Band gap
- UCu₂Si₂: 0 eV
- Ca0.999Eu0.001MgSi2O6: 7.9 eV
- pentaniobium trisilicide (Nb₅Si₃): 0 eV
- beryllium silicate: 8.5 eV
- K₃Ta₃Si₂O₁₃: 4.1 eV
- Ir₂Si₂Th: 0 eV
- Ba₈Si₄₆: 0 eV
- Cu1.97Zn0.98Ge0.09Si0.93Se4: 2.04 eV
- cadmium metasilicate (CdSiO₃): 5.1 eV
- CaPtSi₃: 0 eV